Strontium iron niobate (Sr2FeNbO6) is a semiconductor with a band gap of approximately 2.06 eV.

Nb21S8 is a metal, with no band gap.

Triniobium octachloride (Nb3Cl8) possesses a band gap of 1.12 eV.

Columbium (Nb) is a metal, with no band gap.

Lanthanum orthoniobate is a wide-gap material whose band gap is 4.35 eV.

GaNb4S8 exhibits a band gap of 0.13 eV.